SrCdSiS₄ has a 3.61 eV band gap.

RhAsS possesses a band gap of approximately 1.2 eV.

MoWS₄ is characterized by a band gap of about 1.4 eV.

Ag₂SrGeS₄ ($E_g$ = 1.73 eV) is a semiconductor.

Sr₂ZnGe₂OS₆ has a band gap of about 3.3 eV.

DyMo₆S₈ is a metallic conductor, and has no band gap.